Samarium dititanate (Sm2Ti2O7) exhibits a band gap of approximately 3.5 eV. Going from Bi0.5Y0.5VO4 to zirconium tungstate (ZrW2O8), the band gap rises from 2.7 eV to 4.0 eV. Take the band gap of Ag2BiO3 to be 1.25 eV.